Laboratory data

Task: give the experimental result for NiO (R-3m, nanostructure, UV-visible absorption).
Answer: band gap 3.49 eV

Q: What band gap has been measured for SnS2 (P-3m1, film, layered CdI2-type, UV-visible absorption spectroscopy)?
A: 2.15 eV.

Task: give the experimental result for AgHgPS4 (Pc, optical band gap).
Answer: band gap 2.63 eV

Task: give the experimental result for CoTiO3 (R-3, powder, diffuse reflectance).
Answer: band gap 2.32 eV

Task: give the experimental result for GeV4S8 (F-43m, dc resistivity).
Answer: band gap 0.3 eV

Q: What band gap has been measured for Te (P3121, film, optical absorption)?
A: 0.31 eV.

Q: What band gap has been measured for Na3Bi (P63/mmc, film, 2 layers, scanning tunnelling spectroscopy, 5 K)?
A: 0.3 eV.

Task: give the experimental result for LiNb0.55Ta0.45O3 (R3c, UV absorption edge).
Answer: band gap 3.95 eV

Task: give the experimental result for Cu2BaSnS4 (P31, film, trigonal, UPS/IPES).
Answer: band gap 2.0 eV

Q: What band gap has been measured for Sr2TiO4 (I4/mmm, powder, Ruddlesden-Popper n=1 layered perovskite, tetragonal, UV-Vis diffuse reflectance)?
A: 3.33 eV.

Task: give the experimental result for Bi2TeO5 (Aem2, nanostructure, 20 nm, UV-vis absorption).
Answer: band gap 3.49 eV

Q: What band gap has been measured for BiSbTeSe2 (R-3m, tetradymite solid solution, scanning tunneling spectroscopy, 77 K)?
A: 0.3 eV.

Task: give the experimental result for Rh2S3 (Pbcn, thermal activation, 300 K).
Answer: band gap 0.8 eV

Task: give the experimental result for Cs2AgBiBr6 (Fm-3m).
Answer: band gap 2.02 eV

Task: give the experimental result for BiOBr0.2I0.8 (P4/nmm, tetragonal layered solid solution, UV-visible diffuse reflectance).
Answer: band gap 1.92 eV

Q: What band gap has been measured for Cu2FeSnS4 (I-42m, powder, tetragonal stannite, UV-Vis-NIR absorption)?
A: 1.39 eV.